It takes 2.0 eV to lift an electron across the bandgap of boron monophosphide (BP). CeB2Rh2C is a metal, with no bandgap. The bandgap of Re3B is 0 eV, as it is metallic. What is the bandgap of LuNiBC? It has none, as it is a metal.